Forbidden gap
- MgSn(OH)6: 4.09 eV
- K2Mg0.5Zn2.5Se4: 3.06 eV